Values from experiment

Task: give the experimental result for Y2Fe17 (R-3m, powder, for Fe, 10 K).
Answer: ordered moment 1.94 μB

Q: What ordered moment has been measured for Mn2FeReO6 (P21/c, powder, for Fe, 1.5 K)?
A: 4.86 μB.

Q: What ordered moment has been measured for Ca3Mn1.95Ru0.05O7 (Cmc21, for Mn, 10 K)?
A: 2.38 μB.

Task: give the experimental result for La2TiNiO6 (P21/c, powder, for Ni, 1.5 K).
Answer: ordered moment 2.05 μB